Measured properties

[measured] LiNbO3 (R-3c): unit cell = a = 5.14 Å, c = 13.5 Å, 10.3 Å³ per atom
[measured] Dy2Rh3Ga (R-3m, polycrystal): unit cell = c = 11.8 Å
[measured] Ti0.958Nb0.112Al0.930 (P4/mmm): unit cell = c = 4.06 Å
[measured] Cu3SbSe3 (Pnma): unit cell = a = 7.99 Å, b = 10.61 Å, c = 6.84 Å, 20.7 Å³ per atom